CeRh has no bandgap: it is a metal. CeVO₄ has a bandgap of 1.8 eV. Ce₂O₃ is characterized by a bandgap of about 2.4 eV. For CeInCu₂, the bandgap is zero.